The band gap is 0 eV for RuBi₃, 0 eV for NbRuB, 0.3 eV for Al₂Ru, 0 eV for LaRuSn₃, 0 eV for B₄Ru₄Y and 0.34 eV for Ru₂Ge₃ (high-temperature).